{"formula": "GaAs (F-43m): Depth below the conduction-band minimum (Ec - Et, positive into the gap) of the deep level of a Br-correlated defect in n-type GaAs implanted with trace 77Br, uncertainty 0.02 eV; the level vanishes as 77Br decays to 77Se", "source": "measured", "value [eV]": 0.45}